Some typical values of the band gap are 0 eV for PdSbTe, 0 eV for LaPdSi3, 0 eV for AsPd2, 2.15 eV for BaPd(SeO3)2, 0 eV for Pd2ZrIn and 0 eV for SrPd2Bi2.